| Material | Eg (eV) |
|---|---|
| Cs2NaLa0.995Ce0.005Br6 | 5.95 |
| Cs₂NaFeCl₆ | 2.07 |